Some typical values of the band gap are 0 eV for LuCoC2, 0 eV for YGa5Co, 0.43 eV for CoP3, 0 eV for CoSe2, 0 eV for CeCo12B6 and 0.26 eV for La2CoIrO6.